Values from experiment

| formula | hole mobility [cm²/(V s)], lab-measured |
|---|---|
| Ca(MgBi)2 (P-3m1, 2e+19 carriers per cm³, in the basal plane, Hall, 295 K) | 105 |